Band gap
- Lu2NiMnO6: 1.56 eV
- LuRhO3: 2.2 eV
- Ba5(BO3)3F: 5.3 eV
- Ti(SnO2)2: 1.5 eV